Rb2CuCl2Br2 has a bandgap of 1.88 eV. For RbBiS2, Eg = 1.36 eV. Rb2PdC2 (Eg = 2.77 eV) is a semiconductor. For Rb6Ta4S25, Eg = 2.35 eV. For RbCdCO3F, Eg = 5.35 eV. The bandgap of Rb2SnBr5.5I0.5 is approximately 2.29 eV. For RbHfCuS3, the bandgap is approximately 1.7 eV. The bandgap of Rb3Cu8Se6 is 0 eV, as it is metallic. The valence and conduction bands of Rb4Pb(PSe4)2 are separated by 2.22 eV. RbHfCuSe3 is a semiconductor whose bandgap is 1.2 eV.